Band gap
- niobium(V) bromide (NbBr5): 2.0 eV
- Tl2TeBr6: 2.06 eV
- CuTe2Br: 1.2 eV
- Cs2SnCl4.25Br1.75: 3.77 eV